LuCu₂Si₂ is a metal (E_g = 0 eV).

Take the band gap of Si0.046Ge0.945Sn0.009 to be 0.7 eV.

It takes approximately 8.7 eV to lift an electron across the band gap of Mg₂SiO₄.

YSi₂ is a metal, with no band gap.

PrRh₂Si₂ is a metal (E_g = 0 eV).

With a band gap of about 3.94 eV, Li₂SrSiS₄ is a wide-gap material.